The band gap of PbBiO2Cl is 2.55 eV.

Re6Se8Cl2 has a 1.58 eV band gap.

CsPb2Cl5 possesses a band gap of around 4.27 eV.

Cs2SnCl6 is a wide-gap material with a band gap of around 3.9 eV.